CaLa4Ti4O15 (E_g = 3.79 eV) is a wide-gap material. Sr5Nb4O15 has a bandgap of 4.04 eV. Bi2Ga4O9 is a semiconductor whose bandgap is 2.75 eV. Tm2O3 possesses a bandgap of about 5.4 eV. CaTa2O6 is a wide-gap material whose bandgap is about 4.0 eV. Na2Ti6O13 is characterized by a bandgap of around 3.5 eV.